It takes 3.5 eV to lift an electron across the band gap of Gd₂Ti₂O₇. CuTa₂O₆ exhibits a band gap of approximately 2.4 eV. Eg(Ca0.999Eu0.001MgSi2O6) = 7.9 eV. What is the band gap of TlMo₆O₁₇? It has none, as it is a metal. The band gap of Pr₄Se₃O₄ (1.87 eV) is narrower than that of UO₂ (2.1 eV).